Table 9. Bandgap of some solids
Material	E_g (eV)
RbH	4.91
EuH2	1.85